Reported measurements

| compound | longitudinal speed of sound [km/s], measured |
|---|---|
| CuInSe2 (I-42d, polycrystal, 295 K) | 4.143 |
| BaSO4 (Pnma, 295 K) | 4.369 |
| CoSb3 (Im-3) | 4.59 |